LiCu3TiSe4
Band gap: 1.86 eV

Cs2TiAg2S4
Band gap: 2.44 eV

zirconium titanate
Band gap: 3.65 eV

Cs2TiI2Br4
Band gap: 1.38 eV

CeTi2O6
Band gap: 2.7 eV

Y4Ti(SeO)4
Band gap: 0.32 eV

TiIrSb
Band gap: 2.4 eV

strontium orthotitanate (Sr2TiO4)
Band gap: 3.52 eV

SnZr0.58Ti0.42Se3
Band gap: 0.78 eV

thallium vanadium sulfide (Tl3VS4)
Band gap: 1.8 eV